CeRu₂Si₂ has a bandgap of 0 eV. It is a metal.

Ce(AgGe)₂ is metallic, so its bandgap is 0 eV.

CePtAl₃ has a bandgap of 0 eV. It is a metal.

The valence and conduction bands of Ce₂O₃ are separated by around 2.4 eV.

What is the bandgap of CeCoGe₃? It has none, as it is a metal.

CeS has a bandgap of 0 eV. It is a metal.

For CeRhSi₂, the bandgap is zero.

The bandgap of CeNi₉Si₄ is 0 eV, as it is metallic.

Ce₄Se₃O₄ is a semiconductor. Its bandgap is 1.69 eV.

CeTmS₃ exhibits a bandgap of around 1.3 eV.